Going from bismuth sulfide chloride (BiSCl) to Hg4BiSe2Cl5, the band gap rises from 1.89 eV to 2.53 eV. Consider RhSeCl, which has a band gap of 1.4 eV. Take the band gap of Cs2SnCl2.97Br3.03 to be around 3.59 eV.